compound, source, unit cell
"Fe4Ta2O9 (P-3c1, powder, trigonal corundum-derived, 296 K)", measured, "a = 5.232 Å, c = 14.238 Å"
YZn (Pm-3m), measured, "a = 3.56 Å, 22.56 Å³ per atom"
BaMg2V2O8 (I41/acd), measured, "a = 12.419 Å, c = 8.466 Å, 12.55 Å³ per atom"
"C4H9O2NBr2 (P212121, 153 K)", measured, "a = 5.253 Å, b = 11.825 Å, c = 13.896 Å, 11.99 Å³ per atom"
AsPbF7 (P-1), measured, 13.17 Å³ per atom
NdCu4P2 (Pnnm), measured, "a = 11.003 Å, b = 14.675 Å, c = 3.905 Å, 15.01 Å³ per atom"
"Na2Mn2O3 (P43212, 293 K)", measured, "a = 6.42 Å, c = 9.476 Å, 13.95 Å³ per atom"
BaTi2O5 (C2), measured, "a = 16.909 Å, b = 3.937 Å, c = 9.419 Å"
"KAlSiO4 (P31c, P31c kalsilite, 298 K)", measured, "a = 5.167 Å, c = 8.725 Å"
NdCuMo2O8 (Pbca), measured, "a = 9.843 Å, b = 14.76 Å, c = 10.359 Å, 15.68 Å³ per atom"
"Ba0.975Ca0.025Si2 (Pnma, 295 K)", measured, "a = 8.907 Å, b = 6.714 Å, c = 11.515 Å"
"SnTe (Fm-3m, rock salt)", measured, a = 6.321 Å
"ZnC2O2N8H4 (C2/c, 153 K)", measured, 10.14 Å³ per atom
Pu2SO2 (P-3m1), measured, "a = 3.927 Å, c = 6.789 Å, 18.13 Å³ per atom"
"Ba2Ni(OH)6 (P21/c, 298 K)", measured, a = 6.084 Å
"RbAuI3 (C2/m, 295 K)", measured, b = 7.932 Å
"Cs2SnBr6 (Fm-3m, powder)", measured, a = 10.77 Å
Sm2SCl4 (C2/c), measured, 24.13 Å³ per atom
"C6H8O3N2 (Fdd2, 293 K)", measured, "a = 15.642 Å, b = 29.006 Å, c = 6.556 Å, 9.78 Å³ per atom"
"U3WO17 (Cc, 296 K)", measured, 17.48 Å³ per atom
"Bi3Te4Cl5O10 (C2/m, 298 K)", measured, 18.85 Å³ per atom
"H3CO3 (P21/c, 100 K)", measured, 8.73 Å³ per atom
"Ca4Fe2Mn0.5Ti0.5O9 (Cmcm, layered brownmillerite, average structure, Amma setting, 298 K)", measured, "a = 5.351 Å, b = 26.669 Å, c = 5.491 Å"
"K3V5Te4H8O24 (Pmmn, 293 K)", measured, "a = 7.548 Å, b = 16.886 Å, c = 8.904 Å, 12.90 Å³ per atom"
LiCoHSO5 (P21/c), measured, 9.96 Å³ per atom
CsNaSe (P4/nmm), measured, "a = 4.99 Å, c = 8.087 Å, 33.56 Å³ per atom"
"PrPd2Ge2 (I4/mmm, powder, ThCr2Si2-type tetragonal)", measured, "a = 4.336 Å, c = 10.05 Å"
Cr0.2Mn0.8P (Pnma), measured, "a = 5.268 Å, b = 3.155 Å, c = 5.934 Å"
Y2C (R-3m), measured, "a = 3.625 Å, c = 17.964 Å, 22.71 Å³ per atom"
Ce5Rh4 (Pnma), measured, "a = 7.434 Å, b = 14.86 Å, c = 7.604 Å, 23.33 Å³ per atom"
"C3H6Cl6Si3 (P-1, 293 K)", measured, "a = 6.269 Å, b = 8.241 Å, c = 12.869 Å"
"Ti4Fe2C0.82O0.18 (Fd-3m, filled Ti2Fe (Ti2Ni) type, cubic, 296 K)", measured, a = 11.323 Å